Table 9. Energy gap of some solids
Material	E_g (eV)
Au5Al2	0
CuAuSe4	0.52
Rb2Au2I6	1.11
AuIn	0
AuGa	0
AuZn	0
BaAu2S2	2.49
Ag3AuTe2	0.58
UAu2Al	0
Rb3AuP2Se8	2.22